Consider Y6Ge2.5S14, which has a bandgap of 1.71 eV.

It takes 2.41 eV to lift an electron across the bandgap of Cd2Hg2Br2S2.

RbCuTeS3 possesses a bandgap of approximately 1.95 eV.

BaScCuS3 is a semiconductor. Its bandgap is approximately 2.06 eV.